Experimental results

[experimental] V2AlC (P63/mmc, powder): unit cell = c = 13.128 Å